For Ga0.90In0.10Se, the forbidden gap is 1.92 eV. The conduction band of Ca5In2Sb6 lies around 0.64 eV above its valence band. V3In is a metal (E_g = 0 eV). Cs4PbI6 has a wider forbidden gap (3.38 eV) than AgInSnSe4 (0.94 eV). E_g(Tl6SeI4) = 1.86 eV. ZnI2 is a wide-gap material. Its forbidden gap is approximately 4.75 eV. E_g(Cs2SnI5.28Br0.72) = 1.29 eV. The valence and conduction bands of SbTeI are separated by 1.28 eV. RhI3 has a 1.2 eV forbidden gap.